| Compound | E_g (eV) |
|---|---|
| Cu₂S (chalcocite) | 1.2 |
| CuBiSCl₂ | 1.44 |
| RuS1.96 | 1.38 |
| AsSBr | 2.5 |